C14H8S2 is characterized by a forbidden gap of 3.25 eV.

Eg(Li2PbSiS4) = 2.51 eV.

CsBaAsS4's forbidden gap is 2.91 eV.

HgBi2S4 is characterized by a forbidden gap of 1.41 eV.

Another example is GaNb4S8, with a forbidden gap of 0.13 eV.

The conduction band of Pu3S4 lies approximately 0.5 eV above its valence band.

The valence and conduction bands of Ba3ScInO5Cu2S2 are separated by approximately 2.41 eV.

SrCuSF's forbidden gap is 3.1 eV.

NaSn0.5Mn0.5S2 (Eg = 0.7 eV) is a semiconductor.

The forbidden gap of BaSnS2 is 2.4 eV.